Band gap
- GaFeO3: 2.7 eV
- MnGa4: 0 eV
- Y3Ga5O12: 6.6 eV
- Cs2Ga2S5: 2.91 eV